Another example is CaMg1.42Zn0.58N2, with a band gap of about 2.8 eV. Consider Cd0.9766Zn0.0234Te, which has a band gap of approximately 1.51 eV.